Values from experiment

- C10H12N2O5 (P-1, 90 K): unit cell (experimental) 9.40 Å³ per atom
- CuC6O2N4H5S (P21/c, 296 K): unit cell (experimental) 11.62 Å³ per atom
- GeBi4Te7 (P-3m1): unit cell (experimental) a = 4.348 Å, c = 23.92 Å
- SrGeTeO6 (P312): unit cell (experimental) a = 5.066 Å
- Ba2TiSi2O8 (P4bm): unit cell (experimental) a = 8.527 Å, c = 5.21 Å, 14.57 Å³ per atom
- BaEr2ZnO5 (Pnma): unit cell (experimental) a = 12.262 Å, b = 5.681 Å, c = 7.032 Å, 13.61 Å³ per atom
- LiH4SNO5 (Pbca): unit cell (experimental) a = 6.712 Å, b = 18.46 Å, c = 7.28 Å, 9.40 Å³ per atom
- Ti0.916Nb0.168Al0.916 (P4/mmm): unit cell (experimental) c = 4.064 Å
- KNO3 (R3m, 123 K): unit cell (experimental) a = 5.433 Å, c = 8.825 Å
- ErHSe (P-6m2): unit cell (experimental) a = 3.787 Å
- H21C4NO6 (P21/m, 100 K): unit cell (experimental) 8.27 Å³ per atom
- Fe2PO5 (C2/c): unit cell (experimental) 11.10 Å³ per atom
- C5H5AgClN5O4 (P-1, 113 K): unit cell (experimental) 10.72 Å³ per atom
- DyMnO3 (Pnma): unit cell (experimental) a = 5.842 Å, b = 7.378 Å, c = 5.28 Å, 11.38 Å³ per atom
- Cu0.481Pd0.519 (Fm-3m): unit cell (experimental) a = 3.774 Å
- AgH5C4N2 (P21/c, 200 K): unit cell (experimental) 10.50 Å³ per atom
- LiCoPO4 (Pnma, 300 K): unit cell (experimental) a = 10.2 Å, b = 5.92 Å, c = 4.69 Å, 10.11 Å³ per atom
- Cs3Hf2P5S18 (Cc, 180 K): unit cell (experimental) 27.99 Å³ per atom
- Na3MgC2ClO6 (Fd-3m): unit cell (experimental) a = 14.05 Å, 13.33 Å³ per atom
- CaTiSiO5 (C2/c): unit cell (experimental) 11.49 Å³ per atom
- SiC6P2H18Cl4 (P21/c, 120 K): unit cell (experimental) 11.17 Å³ per atom
- Al5C3N (P63mc): unit cell (experimental) a = 3.281 Å, c = 21.67 Å, 11.22 Å³ per atom
- Fe2PH7C5NO9 (P21/c, 293 K): unit cell (experimental) 10.44 Å³ per atom
- KMgV3Cu4O13 (P21/m): unit cell (experimental) 12.12 Å³ per atom
- Ti3AlC2 (P63/mmc, powder): unit cell (experimental) a = 3.06 Å, c = 18.66 Å
- RuB2 (Pmmn): unit cell (experimental) b = 4.644 Å
- GdNi2Co2B (P6/mmm): unit cell (experimental) a = 5.031 Å, c = 6.929 Å
- GdAgGa (Imma): unit cell (experimental) a = 4.569 Å, b = 7.153 Å, c = 7.819 Å
- FeNiAs4 (Pnnm): unit cell (experimental) a = 5.138 Å, b = 5.92 Å, c = 3.108 Å
- CdSiP2 (I-42d): unit cell (experimental) a = 5.68 Å, c = 10.44 Å
- NaVS2 (R3m): unit cell (experimental) a = 3.346 Å, c = 21.02 Å, 16.98 Å³ per atom
- GdNi4Cu (P6/mmm): unit cell (experimental) a = 4.931 Å, c = 3.981 Å